The band gap of TaFeSb is 0.53 eV.

For BTa₂, the band gap is zero.

Tantala is a wide-gap material whose band gap is 4.0 eV.

TaON (P21/c) possesses a band gap of approximately 2.4 eV.

Take the band gap of CsTaN₂ to be about 2.2 eV.

Tantalum monophosphide (TaP) is metallic, so its band gap is 0 eV.